Another example is CuIr₂S₄, with a band gap of approximately 0.15 eV.

EuIr₂ has no band gap: it is a metal.